Cs3Bi2Br4.44I4.56 is a semiconductor whose band gap is around 2.13 eV.

Ba3Sn0.87Bi2.13Se8 is a semiconductor with a band gap of 0.79 eV.

Bi₂O₃ (α) possesses a band gap of 2.85 eV.

BaBiSe₃ possesses a band gap of 0.9 eV.

With a band gap of 2.2 eV, Al₂Ag₂Bi₂S₃Cl₈ is a semiconductor.

$E_g$(CaBi₂Nb₂O₉) = 3.46 eV.

BiMnO₃ has a 0.9 eV band gap.

Bi(BO₂)₃ is a wide-gap material. Its band gap is approximately 4.55 eV.

For BiTaO₄, the band gap is around 2.7 eV.

The valence and conduction bands of BiOBr are separated by 2.75 eV.